E_g(BaHf0.057Zr0.943S3) = 1.87 eV.

BaHf0.45Zr0.55S3 is a semiconductor with a forbidden gap of 1.88 eV.